| Crystal | Eg (eV) |
|---|---|
| Gd2FeSbO7 | 2.15 |
| BaFe2Se3 | 0.25 |
| GaFeO3 | 2.7 |
| FeGa2.724Al0.276 | 0.42 |
| PrFeO3 | 1.99 |
| FeSe2 | 0.9 |
| TaFe2 | 0 |
| SrFe4As12 | 0 |
| CeFe4P12 | 0.13 |
| Cs2FeAgCl6 | 1.55 |